| Material | E_g (eV) |
|---|---|
| Rb2AgPS4 | 2.6 |
| molybdenum diphosphide (MoP2) | 0 |